The band gap is 0 eV for Ti2Co, 0.35 eV for cobalt diarsenide, 3.35 eV for cobaltous chloride (CoCl2), 0 eV for Co3Si, 0 eV for CeCoSi3 and 0 eV for Ce2CoIn8.